The gap of Sr2YNbO6 is approximately 3.9 eV.

YCoC is a metallic conductor, and has no gap.

What is the gap of Y2Fe14B? It has none, as it is a metal.

The gap of Rh2Y3 is 0 eV, as it is metallic.

YAl2Si2 is metallic, so its gap is 0 eV.

The accepted value for the gap of YNbO4 is 4.4 eV.